Experiment gives H14C6NClO (P21, 293 K) a unit cell of 9.12 Å³ per atom.

Experiment gives CuTe (Pmmn, powder) a unit cell of a = 3.15 Å.

Experiment gives YInCu2 (Fm-3m) a unit cell of a = 6.601 Å, 17.98 Å³ per atom.

Experiments find that TaB2 (P6/mmm) has a unit cell of a = 3.06 Å, c = 3.26 Å, 8.81 Å³ per atom.

Experiment gives GdH3O3 (P63/m) a unit cell of a = 6.329 Å, c = 3.631 Å, 9.00 Å³ per atom.

Experiment gives V2O3 (R-3c, corundum) a unit cell of a = 4.954 Å.

Experiments find that CsCaCl3 (Pm-3m, powder, cubic perovskite, 260 K) has a unit cell of a = 5.399 Å.

Experiment gives Ba3CaSb2O9 (C2/c, 298 K) a unit cell of 15.42 Å³ per atom.

Experiment gives Nd(BO2)3 (C2/c, powder, 295 K) a unit cell of b = 8.08 Å.

Experiments find that CsPbF3 (Pm-3m) has a unit cell of a = 4.8 Å, 22.12 Å³ per atom.

Experiments find that Ni1.4Mg0.6GeO4 (Fd-3m) has a unit cell of a = 8.221 Å.

Experiments find that Te0.923Se0.077 (P3121, nanostructure) has a unit cell of a = 4.454 Å, c = 5.874 Å.